FeSe (P63/mmc, nanostructure, 2.9 nm, (001) face) | experimental | unit cell a = 3.635 Å, c = 5.918 Å
MoPb5O8 (P21/c, 293 K) | experimental | unit cell 18.83 Å³ per atom
Sr5Nb5O17 (Pnn2, 296 K) | experimental | unit cell a = 5.674 Å, b = 32.456 Å, c = 3.995 Å, 13.62 Å³ per atom
DyTeAs (Pnma, 153 K) | experimental | unit cell a = 7.495 Å, b = 4.025 Å, c = 9.829 Å, 24.71 Å³ per atom
MgAl2O4 (Fd-3m) | experimental | unit cell a = 8.081 Å, 9.42 Å³ per atom
Zn2NCl (Pna21) | experimental | unit cell a = 6.124 Å
Ba2HoRuO6 (Fm-3m) | experimental | unit cell a = 8.342 Å, 14.51 Å³ per atom
H8C6NO2F (P212121, 150 K) | experimental | unit cell a = 6.404 Å, b = 9.196 Å, c = 10.046 Å, 8.22 Å³ per atom